Table 8. Energy gap of some solids
Material	E_g (eV)
InHg	0
CeIrIn5	0
LiInSe2	2.86
CsInTe2	2.16